Energy gap
- MnO: 3.6 eV
- SrO: 5.8 eV
- YOF: 7.2 eV
- Ca3Fe2Cl2O5: 2.08 eV
- YbNbO4: 4.9 eV
- Bi6Fe2Ti3O18: 2.5 eV